{"formula": "Br (Cmce, 80 K)", "source": "experimental", "unit cell": "a = 6.598 Å, b = 4.493 Å, c = 8.701 Å, 32.25 Å³ per atom"}
{"formula": "CrBr2 (C2/m)", "source": "experimental", "unit cell": "a = 7.114 Å, b = 3.649 Å, c = 6.217 Å"}
{"formula": "H2C3S2N (P21/c, 291 K)", "source": "experimental", "unit cell": "14.06 Å³ per atom"}
{"formula": "Zn0.49Cd0.51Te (F-43m, film)", "source": "experimental", "unit cell": "a = 6.316 Å"}
{"formula": "Sb2S3 (Pnma, 173 K)", "source": "experimental", "unit cell": "a = 11.299 Å, b = 3.828 Å, c = 11.214 Å, 24.25 Å³ per atom"}
{"formula": "Ag3Pd2 (Fm-3m)", "source": "experimental", "unit cell": "a = 4.001 Å"}
{"formula": "V2AsC (P63/mmc, powder, 293 K)", "source": "experimental", "unit cell": "a = 3.111 Å, c = 11.39 Å"}
{"formula": "Ho2AlSi2 (Immm)", "source": "experimental", "unit cell": "a = 4.022 Å, b = 5.732 Å, c = 8.578 Å"}
{"formula": "Tl2Sn(AsS3)2 (P-3, 293 K)", "source": "experimental", "unit cell": "a = 6.706 Å"}
{"formula": "Ba0.6Sr0.4Ti0.5Zr0.5O3 (Pm-3m)", "source": "experimental", "unit cell": "a = 4.065 Å"}
{"formula": "Lu4Zr3O12 (R-3)", "source": "experimental", "unit cell": "a = 9.636 Å, c = 8.99 Å"}
{"formula": "Ca2Nb2O7 (Pna21)", "source": "experimental", "unit cell": "a = 26.471 Å, b = 7.688 Å, c = 5.49 Å"}
{"formula": "HoFWO4 (P-1)", "source": "experimental", "unit cell": "a = 4.673 Å, b = 6.008 Å, c = 6.842 Å"}
{"formula": "Ba2CaMoO6 (I4/m, powder, tetragonal tilted double perovskite (a0a0c-), 100 K)", "source": "experimental", "unit cell": "a = 5.906 Å, c = 8.388 Å"}
{"formula": "SrCo1.92Ni0.08As2 (I4/mmm)", "source": "experimental", "unit cell": "a = 3.958 Å, c = 11.667 Å"}
{"formula": "HoMg (Pm-3m)", "source": "experimental", "unit cell": "a = 3.755 Å, 26.47 Å³ per atom"}
{"formula": "RbHfF5 (P21/c)", "source": "experimental", "unit cell": "14.90 Å³ per atom"}
{"formula": "H5C4SBrN2 (Pca21, 293 K)", "source": "experimental", "unit cell": "a = 14.026 Å, b = 4.635 Å, c = 10.54 Å, 13.18 Å³ per atom"}
{"formula": "C3H10O4N2Cl2 (P-1, 100 K)", "source": "experimental", "unit cell": "9.76 Å³ per atom"}
{"formula": "Sc3IrC4 (C2/m)", "source": "experimental", "unit cell": "11.57 Å³ per atom"}
{"formula": "PbS2O3 (Pbca, 293 K)", "source": "experimental", "unit cell": "a = 6.92 Å, b = 16.11 Å, c = 7.18 Å, 16.67 Å³ per atom"}
{"formula": "VPPbO6 (P21/c)", "source": "experimental", "unit cell": "12.87 Å³ per atom"}
{"formula": "CsAg3Se2 (C2/m)", "source": "experimental", "unit cell": "a = 16.742 Å, b = 4.441 Å, c = 9.097 Å"}
{"formula": "CsNdHgSe3 (Cmcm, 153 K)", "source": "experimental", "unit cell": "a = 4.32 Å, b = 15.777 Å, c = 11.198 Å, 31.80 Å³ per atom"}
{"formula": "SmCo3B2 (P6/mmm)", "source": "experimental", "unit cell": "a = 5.079 Å, c = 3.031 Å, 11.29 Å³ per atom"}
{"formula": "Ce2In8Co (P4/mmm)", "source": "experimental", "unit cell": "a = 4.64 Å, c = 12.251 Å, 23.98 Å³ per atom"}
{"formula": "CrBr2 (C2/m, monoclinic ribbon-chain layered, distorted CdI2-type, 100 K)", "source": "experimental", "unit cell": "a = 7.099 Å"}
{"formula": "H5C3N2Cl (P21/c, 100 K)", "source": "experimental", "unit cell": "11.16 Å³ per atom"}
{"formula": "Ru0.85Au0.15 (P63/mmc, nanostructure, 303 K)", "source": "experimental", "unit cell": "a = 2.725 Å, c = 4.34 Å"}
{"formula": "Ir0.897Nb0.103 (Fm-3m)", "source": "experimental", "unit cell": "a = 3.862 Å"}
{"formula": "C6H5O (P-1, 298 K)", "source": "experimental", "unit cell": "9.16 Å³ per atom"}
{"formula": "C3H10Cl2N2O4 (P-1, 100 K)", "source": "experimental", "unit cell": "a = 5.983 Å, b = 7.502 Å, c = 9.335 Å"}